Laboratory data

Researchers measured Gd (P63/mmc) and found that its bulk modulus is 37.9 GPa. Researchers measured Bi2O3 (P21/c, powder, alpha, monoclinic, 300 K) and found that its bulk modulus is 85.4 GPa. When NaMgF3 (Cmcm, powder) is measured, the bulk modulus is 54 GPa. Researchers measured Al2CdS4 (I-4, powder) and found that its bulk modulus is 44.6 GPa. When RuB2 (Pmmn) is measured, the bulk modulus is 281 GPa. Researchers measured In (I4/mmm, powder) and found that its bulk modulus is 41.8 GPa. When Ce (Fm-3m) is measured, the bulk modulus is 21.5 GPa. When BeSe (F-43m, powder, zinc blende (B3), 300 K) is measured, the bulk modulus is 92.2 GPa.